For K₂BaSnS₄, the energy gap is 3.09 eV. The valence and conduction bands of Sn1.03Te are separated by about 0.21 eV.